| Crystal | Eg (eV) |
|---|---|
| Cs2TeBr4I2 | 1.73 |
| CsSnCl1.5Br1.5 | 2.26 |
| CsCdInTe3 | 1.78 |
| CsPbBr0.3Cl2.7 | 2.86 |